The forbidden gap is 0 eV for UPt3, 0 eV for U3Sb4Rh3, 0 eV for UNi2Ga, 0 eV for As4U3, 0 eV for U2RhIn8, 0 eV for triuranium disilicide, 0 eV for U3Ir, 2.13 eV for BaV2SeO8, 0 eV for vanadium disilicide and 0.62 eV for trivanadium pentoxide (V3O5).